The gap is 1.07 eV for LaOMnAs, 0.7 eV for NaSn0.5Mn0.5S2, 1.2 eV for BiMn2O5, 0 eV for MnBi, 2.27 eV for MnPSe3 and 3.4 eV for MnCN2.